{"formula": "YF3 (Pnma, along a, 295 K)", "source": "measured", "electronic permittivity": 2.289}
{"formula": "SnS2 (P-3m1, in the basal plane)", "source": "measured", "electronic permittivity": 7.6}
{"formula": "EuCd2P2 (P-3m1, trigonal layered P-3m1, 30 K)", "source": "measured", "electronic permittivity": 12}
{"formula": "LiF (Fm-3m)", "source": "measured", "electronic permittivity": 1.92}
{"formula": "Al2O3 (R-3c, alpha (corundum), along c, 300 K)", "source": "measured", "electronic permittivity": 3.042}
{"formula": "CaF2 (Fm-3m, 295 K)", "source": "measured", "electronic permittivity": 2.02}
{"formula": "GaAs (F-43m)", "source": "measured", "electronic permittivity": 10.7}
{"formula": "SiC (P63mc, along c)", "source": "measured", "electronic permittivity": 6.84}